The accepted value for the band gap of Fe10Ti10O35 is 2.5 eV.

LiCu3TiTe4 has a band gap of 1.34 eV.

The band gap of NiTi is 0 eV, as it is metallic.

Ti0.625Mo0.375 is a metallic conductor, and has no band gap.

Ti(SnO2)2 has a 1.5 eV band gap.

Zr0.2Ti0.8S3 is characterized by a band gap of 1.19 eV.

Ti0.75Zr0.25 has a band gap of 0 eV. It is a metal.

Ti2InN is metallic, so its band gap is 0 eV.

C2CoTh has no band gap: it is a metal.

ThTl3 has no band gap: it is a metal.